Rb₄GeP₄Se₁₂
Energy gap: 2.0 eV

Cd₂P₃Cl
Energy gap: 1.87 eV

GaP
Energy gap: 2.26 eV

FePS
Energy gap: 0.25 eV